Laboratory data

## MnO (Fm-3m, at 2 K, by neutron diffraction, on a powder, for Mn)
Experimental results
ordered moment: 4.61 μB

## Sr2CaIrO6 (P21/c, powder, for Ir)
Experimental results
ordered moment: 1.33 μB

## Yb(MnGe)2 (I4/mmm, powder, for Mn, 10 K)
Experimental results
ordered moment: 3.03 μB

## Fe(SbO2)2 (P42/mbc, powder, for Fe, 4.2 K)
Experimental results
ordered moment: 3.8 μB

## NiBr2 (R-3m, for Ni)
Experimental results
ordered moment: 2 μB

## CeIn7Pt2 (I4/mmm, at 2 K, by neutron diffraction, on a single crystal, for Ce)
Experimental results
ordered moment: 0.45 μB

## Rh2CoSb (I4/mmm, tetragonal D022 Heusler, for Co, 10 K)
Experimental results
ordered moment: 2.24 μB

## EuMnBi2 (I4/mmm, tetragonal layered AMnBi2 type, for Eu, 1.4 K)
Experimental results
ordered moment: 7 μB